Experimental results

- Fe (Fm-3m): Increase in the room-temperature lattice constant of fcc iron (austenite) per weight per cent of dissolved vanadium (positive means expansion); the vanadium coefficient of an empirical composition relation for multi-element alloyed austenite in steels, not for binary Fe-V: value (measured) 0.0018 Å per wt% V